Some typical values of the band gap are 2.42 eV for Li2CoSnS4, 2.53 eV for LaS0.813Se0.187F, 0 eV for scandium monosulphide (ScS) and 0 eV for Nb2CS2.